Measured properties

| formula | unit cell, experimental |
|---|---|
| KCaCO3F (P-6m2, 295 K) | a = 5.1 Å, c = 4.46 Å, 14.3 Å³ per atom |
| C11H7NO2 (P-1, 123 K) | 10.2 Å³ per atom |
| EuGa2Se4 (Fddd) | a = 12.74 Å, b = 21.34 Å, c = 21.58 Å, 26.2 Å³ per atom |
| Nd2Pd3Ge5 (Ibam) | a = 10.14 Å, b = 12.05 Å, c = 6.13 Å |